Rb3Bi2Br9
Energy gap: 2.62 eV

Bi2Mo3O12
Energy gap: 2.88 eV

BiSI
Energy gap: 1.63 eV

KBiO3
Energy gap: 2.04 eV

Bi2Zr2O7
Energy gap: 2.27 eV

Cs3Sb0.26Bi1.74Cl9
Energy gap: 2.95 eV